KB3P2S10
Forbidden gap: 3.49 eV

Cu2PbSiS4
Forbidden gap: 1.69 eV